Consider Cu2BaSnSe3S, which has a bandgap of approximately 1.55 eV. The bandgap of K10Zn4Ge4S17 is 3.34 eV. It takes about 3.0 eV to lift an electron across the bandgap of Mg(ScS2)2. The valence and conduction bands of sodium tetrathiovanadate are separated by 2.1 eV. Consider ferrous sulfide (FeS), which has a bandgap of 0.1 eV. For CsCuCe2S6, the bandgap is about 2.0 eV. The conduction band of Y3GaS6 lies around 2.88 eV above its valence band. Pb9Sb22S42 and AgInS2 (chalcopyrite) have bandgaps of 1.48 and 1.9 eV, respectively. Take the bandgap of CZSiS (Cu2ZnSiS4) to be approximately 3.04 eV.